What is the band gap of diytterbium trisulfide? It is approximately 2.38 eV.

With a band gap of 0.9 eV, iridium disulphide (IrS2) is a semiconductor.